Table 5. Band gap of some solids
Material	$E_g$ (eV)
AgFeSe2	0.23
BaSe3	1.6
BaBiSe3	0.9
Pb2Se2O7	3.49
SrZnSiSe4	1.93
Hg3AsSe4Br	2.1